Some typical values of the band gap are 0.79 eV for Mg2Ge0.2Si0.8, 0 eV for MgZn, 1.83 eV for MgSiAs₂, 0.7 eV for Mn₁₅Si₂₆, 1.1 eV for LaMnO₃, 2.7 eV for Mg0.375Mn0.625GeN2, 0 eV for Mn₃Ge, 1.38 eV for La₂Mn₂Se₂O₃, 1.19 eV for Li₃CaMnN₃ and 3.5 eV for Sr₂MnGe₂O₇.